Experimental results

| compound | resistivity [μΩ cm], measured |
|---|---|
| Hf3Ge2 (P4/mbm, polycrystal, 293 K) | 110 |
| CoCrFeMnNi (Fm-3m, 300 K) | 110 |
| EuSi2 (I41/amd, film, 56 nm, in the basal plane, 295 K) | 37 |
| Sr3Ir4Sn13 (Pm-3n, 300 K) | 168 |
| MoTe2 (P21/m, 1T' monoclinic, 295 K) | 1000 |
| La2Sb (I4/mmm, polycrystal, 300 K) | 220 |
| CoAs (Pnma, 295 K) | 80 |
| Am (P63/mmc, 295 K) | 69 |
| GdRh3C (Pm-3m, polycrystal, 295 K) | 180 |
| Ce3InO0.87 (Pm-3m, 298 K) | 58 |
| Co (P63/mmc, hcp, 300 K) | 6 |
| Nb (Im-3m, film, bcc, 295 K) | 18 |
| NdNiO3 (Pnma, film, 16 nm, perovskite, 300 K) | 500 |
| CePd2Si2 (I4/mmm, 293 K) | 45 |
| CeFe9Si4 (I4/mcm, polycrystal, 300 K) | 137 |
| FeCo3N (Pm-3m, 25 nm, 300 K) | 102 |
| Re (P63/mmc, film, 100 nm, 300 K) | 22 |
| MoTe2 (P21/m, 295 K) | 440 |
| CrFeAs (P-62m, along c, 300 K) | 320 |
| Cu0.05PdTe2 (P-3m1, doped, layered transition metal dichalcogenide, in the basal plane, 300 K) | 36 |
| BaRu2As2 (I4/mmm, polycrystal, 310 K) | 170 |
| NbB2 (P6/mmm, 295 K) | 12 |
| Ni3Si (Pm-3m, 295 K) | 80 |
| Mg (P63/mmc, polycrystal, 293 K) | 4.4 |